Zn0.83Cd0.17Se has a band gap of 2.49 eV.

Another example is Cd0.9716Zn0.0284Te, with a band gap of about 1.53 eV.